Cu2Se (E_g = 1.2 eV) is a semiconductor. Cu0.7Zn0.3 has a band gap of 0 eV. It is a metal. CuAlBr4 exhibits a band gap of 4.39 eV. BiCuSeO has a band gap of around 0.8 eV. YCu2 has a band gap of 0 eV. It is a metal. The band gap of CeMg2Cu9 is 0 eV, as it is metallic.